Experimental results

Task: give the experimental result for VS2 (P-3m1, down to 5 K, by magnetic susceptibility, on a powder).
Answer: magnetic order none